The conduction band of HoNbO₄ lies 4.93 eV above its valence band. Ti₂Nb is a metal, with no band gap. $E_g$(Nb₂SnO₆) = 2.3 eV. Nb₃In is a metal, with no band gap. FeNb₄Se₈ has no band gap: it is a metal. Tl₃NbS₄ possesses a band gap of approximately 2.58 eV. The accepted value for the band gap of K₄Nb₆O₁₇ is around 3.3 eV. The band gap in CsCa₂Nb₃O₁₀ amounts to about 3.65 eV. Ag₂Nb₄O₁₁ has a band gap of around 3.1 eV. Nb₃B₂ is a metallic conductor, and has no band gap.